Table 4. Band gap of some solids
Material	Eg (eV)
Na₃BiO₄	2.61
Ca₂FeClO₃	2.19
BaZr0.8Sn0.2O3	4.5
HoVO₄	3.79
Sr₂NiTeO₆	3.71
KY(WO₄)₂	4.3
YBa₂Cu₃O₆	1.7
GdV₂BiO₈	2.6
BaZr0.96Fe0.04O3	3.4
GdBi₂ClO₄	2.34